Experimental results

## SnS (Pnma, nanostructure, diffuse reflectance)
Measured results
smallest direct gap: 1.2 eV

## SmN (Fm-3m, film, reflection and transmission, 295 K)
Measured results
smallest direct gap: 1.3 eV

## GaP0.963Bi0.037 (F-43m, zinc blende, spectroscopic ellipsometry, 300 K)
Measured results
smallest direct gap: 2.3 eV

## CuCr0.95Mg0.05O2 (R-3m, doped, 3R delafossite, UV-Vis transmittance and reflectance)
Measured results
smallest direct gap: 3.1 eV

## FeSi2 (Cmce, at an unstated temperature, by optical absorption, revising the same authors' 0.87 eV for a polycrystalline film)
Measured results
smallest direct gap: 0.9 eV

## LuN (Fm-3m, optical interband edge)
Measured results
smallest direct gap: 1.6 eV

## La3Sb4Au3 (I-43d, polycrystal, optical reflectivity)
Measured results
smallest direct gap: 0.7 eV

## Na2Ta4O11 (R-3c, powder, UV-vis diffuse reflectance)
Measured results
smallest direct gap: 4.5 eV

## MoO3 (Pnma, nanostructure, orthorhombic alpha-MoO3, diffuse reflectance spectroscopy)
Measured results
smallest direct gap: 3.2 eV

## Si (Fd-3m, low-field Schottky-barrier electroreflectance, 300 K)
Measured results
smallest direct gap: 3.3 eV

## BiS0.6Se0.4I (Pnma, film, UV-vis-NIR diffuse reflectance)
Measured results
smallest direct gap: 1.5 eV

## BiSI (Pnma, room-temperature photoluminescence peak)
Measured results
smallest direct gap: 1.6 eV